| Material | Gap (eV) |
|---|---|
| BiSbYO₄Cl | 2.35 |
| Ca₃Al₂Ge₃O₁₂ | 6.0 |